The conduction band of Hg₂TeBr₃ lies 2.03 eV above its valence band. NdTe₂ has a 0.48 eV bandgap. PbBi₄Te₇ is characterized by a bandgap of around 0.2 eV. CsTe₂O₆'s bandgap is about 1.36 eV. For GeSbBiTe₄, Eg = 0.2 eV. PbTe exhibits a bandgap of around 0.31 eV.